Table 9. Band gap of some solids
Material	Eg (eV)
CrAg(PS3)2	1.32
silver tungstate (Ag2WO4)	3.21
KAg2PS4	2.92
silver thioarsenite (Ag3AsS3)	2.0